Table 5. Band gap of some solids
Material	Eg (eV)
Mn3AlN	0
C16H24Cl4CuN2	2.53
CoC2(SN)2	3.2
CaMg1.42Zn0.58N2	2.8
Cu3N	1.75
HfNCl	3.5